Table 5. Bandgap of some solids
Material	E_g (eV)
Ce5Rh4	0
TiRh3	0
Zr4Rh2O	0
LaRhGe3	0